For TeY, the bandgap is zero.

Take the bandgap of Y3Ga5O12 to be 6.6 eV.

What is the bandgap of Ir2Y? It has none, as it is a metal.

The bandgap of IrSiY is 0 eV, as it is metallic.

The accepted value for the bandgap of Y2Ta2O5N2 is 2.2 eV.

The bandgap of Y2Cl3 is 1.14 eV.

YPtSb is a narrow-gap material whose bandgap is around 0.16 eV.

YCu2 is a metallic conductor, and has no bandgap.

For B12Y, the bandgap is zero.

The bandgap in SrY2S4 amounts to about 3.1 eV.